| Material | E_g (eV) |
|---|---|
| InF3 | 8.2 |
| InOOH | 3.7 |
| In2FeS3.6Se0.4 | 1.33 |
| SrIr4In2Ge4 | 0.25 |